| Compound | Band gap (eV) |
|---|---|
| InBr | 2.13 |
| InSe | 1.25 |
| YIn₃ | 0 |
| In0.14Ga0.86Sb | 0.55 |
| Ga0.5In0.5As | 0.72 |
| InPS₄ | 3.44 |
| CuIn0.88Ga0.12Se2 | 1.02 |
| Y₂InSbO₇ | 2.62 |
| Li₂In₂SiS₆ | 3.61 |
| AgInGeSe₄ | 1.58 |